The bandgap is 1.43 eV for Cs2SnI3Br3, 2.41 eV for Cd2Hg2Br2S2, 2.1 eV for CsSnBr2.01Cl0.99 and 1.87 eV for CsSnCl0.3Br2.7.